How wide is the bandgap in K2PdC2? It's approximately 2.55 eV.

What is the bandgap of palladium monohydride? It has none, as it is a metal.

SrPd2P2 is a metal (E_g = 0 eV).

Pd3P is metallic, so its bandgap is 0 eV.